For iron sesquioxide (Fe2O3), $E_g$ = 2.2 eV. How wide is the energy gap in BiPO4 (P21/c)? It's 3.85 eV. The accepted value for the energy gap of Si3(BiO3)4 is about 4.35 eV. Another example is Zn3Pb3TeP2O14, with an energy gap of approximately 4.9 eV. What is the energy gap of NdNiO3? It is about 0.2 eV. The accepted value for the energy gap of La(OH)SO4 is around 5.18 eV.